Experimental results

- Rh (Fm-3m, polycrystal): Critical Rh atomic fraction of the fcc Rh-Ni solid solution, at which the Curie temperature falls to zero: alloys with more Rh (less than 62.5% of the Rh replaced by Ni) have no ordered moment, and those with less Rh are ferromagnetic: value (experimental) 0.375 atomic fraction of Rh